The valence and conduction bands of Er3GaS6 are separated by about 3.08 eV.

UGa2 is a metal, with no forbidden gap.

With a forbidden gap of around 2.14 eV, Ga2Sn2S5 is a semiconductor.

Y4GaSbS9 is a semiconductor whose forbidden gap is about 2.06 eV.

The accepted value for the forbidden gap of gallium monoarsenide (GaAs) is 1.42 eV.

Ga3Zr5 has no forbidden gap: it is a metal.